Table 9. Bandgap of some solids
Material	E_g (eV)
Ag3SbS3	1.8
RuSbTe	0.5
InSbSe3	1.1
YPtSb	0.16
Cs2AgSbBr6	1.64
RbSb	0.88
SrRu4Sb12	0
BiSbYO4Cl	2.35
SbF3	4.3
IrAsSb	0.4